LaAg
Band gap: 0 eV

Ag2CdGeS4
Band gap: 2.32 eV